Some typical values of the forbidden gap are 0 eV for Co2CrAl, 0 eV for LuCo2, 1.8 eV for Co2O3, 0 eV for CoLu3, 0 eV for LaCo9Si4, 2.96 eV for Li2Co(WO4)2, 0 eV for Co, 0 eV for CoGe, 0 eV for Cr5B3 and 1.6 eV for CdCr2S4.